cadmium thiogermanate
Energy gap: 2.52 eV

CsCdSmSe3
Energy gap: 2.47 eV

cadmium tetraphosphide (CdP4)
Energy gap: 1.0 eV

cadmium metasilicate
Energy gap: 5.1 eV